Table 9. Energy gap of some solids
Material	Eg (eV)
UGa3	0
UCoSn	0